What is the band gap of UPt? It has none, as it is a metal.

UB2 is a metallic conductor, and has no band gap.

UAl3Ni2 is a metal ($E_g$ = 0 eV).

UPt2Sn is metallic, so its band gap is 0 eV.

What is the band gap of UIr3? It has none, as it is a metal.

UMn2Ge2 is metallic, so its band gap is 0 eV.

FeGa5U has a band gap of 0 eV. It is a metal.

UGe3 is a metallic conductor, and has no band gap.

UAs is metallic, so its band gap is 0 eV.

UAu2In is metallic, so its band gap is 0 eV.